Table 2. Band gap of some solids
Material	Eg (eV)
CdTl2SnSe4	1.39
SnSe0.87S0.1I0.03	0.93
ZnSnP14	1.6
CsSnBrCl2	2.42